Sr2InO3CuS possesses a band gap of around 2.29 eV. For nonacobalt octasulfide, the band gap is zero. For NaMo6S8, the band gap is zero. Ag2SrGeS4 is a semiconductor. Its band gap is about 1.73 eV.